composition & method & unit cell \\
\hline
ErZrSb (I4/mmm, powder) & experiment & c = 16.16 Å \\